| Material | Band gap (eV) |
|---|---|
| TmNiSb | 0.26 |
| Tm | 0 |
| B4Ir4Tm | 0 |
| Tm2S3 | 2.43 |